Some typical values of the band gap are 0.96 eV for AgInTe₂, 0 eV for AgTh₂, 2.92 eV for KAg₂PS₄, 2.2 eV for AgCdAsS₃, 0 eV for ErAgGe and 2.58 eV for Ba₃Sc₂Ag₂Se₂O₅.